| Compound | Band gap (eV) |
|---|---|
| BiSeI | 1.32 |
| Bi₂Ga₄O₉ | 2.75 |
| BiS₂ | 1.1 |
| PbBi₂O₆ | 1.92 |
| BiCuTeO | 0.4 |
| Bi₅O₇I | 2.59 |